Table 6. Forbidden gap of some solids
Material	E_g (eV)
CeS	0
Ce7Rh3	0
CeCuAl3	0
CeMg3	0
CeTmS3	1.3
CeMgZn2	0
Ce2Ni3Si5	0
CsCe2CuSe4	1.55
CePt	0
CeIn3	0